PtS2
Band gap: 0.95 eV

Tl3AsS4
Band gap: 1.8 eV

CaS
Band gap: 4.4 eV

Cu2CdGeS2.4Se1.6
Band gap: 1.75 eV

Cu2MgSn3S8
Band gap: 1.65 eV

Cu2ZnSn0.5Ge0.5S4
Band gap: 1.94 eV